Band-gap energy
- Sr18Ge9O5S31: 3.61 eV
- Sr1.3Pb0.7GeSe4: 1.65 eV
- GeP: 0.9 eV
- Ge0.825Sn0.175: 0.38 eV